Band-gap energy
- Li₃PO₄: 8.0 eV
- ZrSiO₄: 6.5 eV
- BaTi₂O₅: 3.4 eV
- BaZrO₃: 5.3 eV
- MgSiO₃: 8.8 eV
- Y₄AlSiNO₈: 4.56 eV